| Material | E_g (eV) |
|---|---|
| calcium thioaluminate (CaAl2S4) | 4.63 |
| AlFe | 0 |